By experiment, one obtains for BiB3O6 (C2, monoclinic, along b, 300 K) an electronic permittivity of 2.9.